Values from experiment

| composition | value [g/cm3], experimental |
|---|---|
| Sb2Te3 (R-3m, nanostructure): Density of the rhombohedral phase compressed to 9.8 GPa, from the refined X-ray unit cell | 7.639 |
| Zr3Sn (Pm-3n, polycrystal): Measured mass density of Sn-deficient A15 Zr3Sn (composition about Zr4Sn). It matches Zr-on-Sn antisites on 20% of the Sn sites (7.22 g/cm3 expected), not vacancies on 25% of the Sn sites (6.77 g/cm3 expected) | 7.2 |
| TiO2 (Pbca): Density of TiO2 in the anatase structure (the density itself, not a difference), lower than the 4.12 g/cm3 of brookite (Pbca) | 3.89 |
| GeS2 (I-42d): X-ray density of GeS2 when it takes the HgI2-type P42/nmc structure (high-pressure phase GeS2-III, Z = 2) in place of I-42d; the value of the P42/nmc phase itself, not a difference | 3.438 |